For Rb2PdC2, $E_g$ = 2.77 eV.

Ce2PdIn8 is a metal ($E_g$ = 0 eV).

YPdBi is characterized by a bandgap of 0.1 eV.

SrPd2P2 is a metal, with no bandgap.

For P2Pd3S8, $E_g$ = 2.12 eV.

The bandgap of Pd2Sn is 0 eV, as it is metallic.